The band gap in cobalt orthogermanate amounts to 3.16 eV. Take the band gap of Na2H3C3N3O4 to be 5.06 eV. Eg(zirconium(IV) oxide) = 5.8 eV. Tetratitanium heptoxide (Eg = 0.25 eV) is a narrow-gap material.